Some typical values of the band gap are 1.91 eV for GaAs0.6P0.4, 0.17 eV for CaAs3, 0 eV for AsPd2, 0.88 eV for Cu3AsSe4 (I-42m), 1.33 eV for CuPbAsS3 and 2.03 eV for GaP0.5As0.5.